| formula | unit cell, lab-measured |
|---|---|
| KBC3F5 (P21/c, 173 K) | 12.63 Å³ per atom |